For Zn2NF, the bandgap is approximately 2.8 eV. Ta0.5Hf0.5N0.5O1.5 has a 2.27 eV bandgap. NH4Be2BO3F2 is characterized by a bandgap of 8.12 eV. TaN has no bandgap: it is a metal. CuNbN2 has a 1.3 eV bandgap. Eg(TaON (P21/c)) = 2.4 eV.